CdIn2Se2S2 possesses a gap of 1.95 eV.

Li2In2GeS6 (Eg = 3.45 eV) is a wide-gap material.

What is the gap of CsCdInTe3? It is approximately 1.78 eV.

AgIn5Te8 (alloy) (Eg = 0.99 eV) is a semiconductor.

The valence and conduction bands of InGaZnO4 are separated by approximately 3.5 eV.

NaInSnS4 is known to have a gap of 2.4 eV.

The gap of Ga0.51In0.49P is around 1.9 eV.

InCuSnS4 is a semiconductor. Its gap is 1.52 eV.

Ga1.4In0.6O3 has a 3.98 eV gap.

With a gap of 3.6 eV, SrIn2O4 is a wide-gap material.